The valence and conduction bands of Mg₃As₂ are separated by 2.6 eV.

For SiAs, the band gap is about 1.45 eV.

Ba₂AsSbSe₅ is a semiconductor with a band gap of 1.43 eV.

CaKFe₄As₄ has no band gap: it is a metal.

Another example is GaP0.5As0.5, with a band gap of 2.03 eV.

La₅As₂S₉Cl₃ is a semiconductor. Its band gap is around 2.87 eV.